Take the band gap of AlP to be 2.45 eV.

Another example is Li₃AlN₂, with a band gap of 4.4 eV.

Gd₃Ga₃Al₂O₁₂ is characterized by a band gap of 5.96 eV.

AgAlSnSe₄ possesses a band gap of about 1.85 eV.